Band gap
- (TaSe4)2I: 0.26 eV
- RbIO3: 4.0 eV
- CsI: 6.2 eV
- ZnI2: 4.75 eV
- Cs2TiI2Br4: 1.38 eV
- Tl6SI4: 2.04 eV